Some typical values of the bandgap are 2.88 eV for SrTb2S4, 1.38 eV for Tb4O4Se3, 3.27 eV for TbCrO3, 1.65 eV for KTbSe4, 0 eV for Tb2Mo3Si4, 2.62 eV for TbV2BiO8, 0 eV for Tc3W2, 0 eV for Tc, 0 eV for ScTc2 and 0 eV for Be22Tc.